Measured properties

When Al13Tl3S21 (Cm, 295 K) is measured, the unit cell is 22.85 Å³ per atom.

Researchers measured C9H11AlO2Se (P-1, 163 K) and found that its unit cell is 11.39 Å³ per atom.